| Compound | Energy gap (eV) |
|---|---|
| Li4CdSn2S7 | 2.59 |
| Cd2P2Se6 | 2.28 |
| Cd3As1.32P0.68 | 0.23 |
| Zn0.33Cd0.67Se | 1.99 |
| CdGa2S4 | 3.44 |
| Na6Cd7S10 | 2.62 |
| CeRu4As12 | 0.1 |
| CeFe2Ge2 | 0 |
| CeNi2 | 0 |
| CeRhSn | 0 |